What is the band gap of EuFBiS2? It has none, as it is a metal.

Ba1.9Eu0.1MgSi2O7 has a band gap of 6.89 eV.